Another example is ReSi₂, with a band gap of 0.13 eV.

For LaFeSiH, the band gap is zero.

What is the band gap of Ir₂Si₂Th? It has none, as it is a metal.

KEuSiS₄ is a semiconductor whose band gap is around 1.72 eV.

With a band gap of about 5.05 eV, Si₃N₄ is an insulator.

How wide is the band gap in Sr₂MgSi₂O₇? It's 7.0 eV.